What is the band gap of CeMo2Si2C? It has none, as it is a metal.

C16H22Br6F2N2Sn is known to have a band gap of 2.58 eV.

The band gap in boron carbide (B4C) amounts to 2.09 eV.

Y2C2Cl2 has no band gap: it is a metal.

With a band gap of 4.94 eV, K2HC3N3O3 is a wide-gap material.

Thorium dicarbide (ThC2) has a band gap of 0 eV. It is a metal.

Take the band gap of C14H10 to be approximately 3.9 eV.

Consider BC2N, which has a band gap of around 2.0 eV.

What is the band gap of Sc3NiC4? It has none, as it is a metal.

Zinc carbodiimide (ZnCN2)'s band gap is 4.32 eV.